Y4Ti(SeO)4 is a narrow-gap material whose band gap is 0.32 eV.

The band gap in CuYO2 amounts to around 3.5 eV.